Reported measurements

| formula | Poisson's ratio, measured |
|---|---|
| AlNi (Pm-3m, polycrystal, 295 K) | 0.313 |
| NaI (Fm-3m, 298.15 K) | 0.274 |
| Au (Fm-3m) | 0.42 |
| UB4 (P4/mbm, polycrystal) | 0.15 |
| Sn (I41/amd) | 0.36 |
| ZrN (Fm-3m) | 0.22 |
| TiHf4CN4 (Fm-3m) | 0.25 |
| Mn1.071Ag0.02Zn0.009Te (P63/mmc) | 0.31 |
| ZnS (F-43m) | 0.318 |
| Hf3Ni(CuS4)2 (Fd-3m, 298 K) | 0.29 |
| TiN0.93 (Fm-3m, 99.2% dense) | 0.225 |
| TiSi2 (Cmcm, film) | 0.27 |
| TaC (Fm-3m) | 0.24 |
| Fe2CoO4 (Fd-3m, polycrystal, 95% dense) | 0.307 |
| ZrAl3 (I4/mmm) | 0.19 |
| LaNi5 (P6/mmm) | 0.31 |
| Ag (Fm-3m, 298 K) | 0.379 |
| VN (Fm-3m, film) | 0.256 |
| Na3AlF6 (P21/c, polycrystal, 99.5% dense) | 0.24 |
| ZnSe (F-43m, polycrystal) | 0.306 |
| Ti2AlN (P63/mmc) | 0.238 |
| Li4Mg (Im-3m, 298 K) | 0.36 |
| Li (Im-3m) | 0.346 |
| Mo0.760Ti0.226C0.014 (Im-3m, 295 K) | 0.327 |
| U (Cmcm, polycrystal, 295 K) | 0.23 |
| NaAgGa6Te10 (R32, 95% dense, 295 K) | 0.25 |
| Al1.08Pt2.92 (Pm-3m, 300 K) | 0.331 |
| Tl (P63/mmc) | 0.428 |
| TiAl3 (I4/mmm) | 0.16 |
| CdGeAs2 (I-42d) | 0.315 |
| CuCdInSe3 (F-43m, 295 K) | 0.36 |
| Gd (P63/mmc, polycrystal, 295 K) | 0.259 |